CuHgSCl is a semiconductor with a band gap of 1.52 eV.

Rb2TiCu2S4 is a semiconductor with a band gap of 2.19 eV.

Take the band gap of CuBiSCl2 to be 1.44 eV.

Cu2ZnGeS4 (orthorhombic)'s band gap is 2.1 eV.